Laboratory data

formula, source, value [wt.% V]
"Al12Mo (Im-3): Approximate solid solubility limit of vanadium in Al12Mo, as weight per cent V in the phase, from Al-Mo-V isothermal sections; nearly constant with temperature where the phase exists (sections at 630 and 675 degC)", measured, 1.5